Li2BaSiSe4 is known to have a forbidden gap of 2.47 eV.

The forbidden gap of BaLa2Ti3O10 (3.33 eV) is narrower than that of Ba0.999Eu0.001ClI (6.26 eV).

BaIn2O4's forbidden gap is about 2.8 eV.

BaPtP is metallic, so its forbidden gap is 0 eV.

Consider Li2BaSnS4, which has a forbidden gap of about 3.07 eV.

It takes 1.83 eV to lift an electron across the forbidden gap of Ag2BaSiSe4.

BaSn2S5 is a semiconductor with a forbidden gap of 2.35 eV.

BaZnSnSe4 has a wider forbidden gap (1.88 eV) than Cu2BaSnSeS3 (1.8 eV).